Bandgap
- KY(WO4)2: 4.3 eV
- YFeO3: 2.6 eV
- MgY2S4: 2.38 eV
- SrY2O4: 6.1 eV
- YFe2Ge2: 0 eV
- Mg2YVO6: 2.9 eV
- YPtIn: 0 eV
- Os2Y: 0 eV
- YGa2: 0 eV
- SrY2S4: 3.1 eV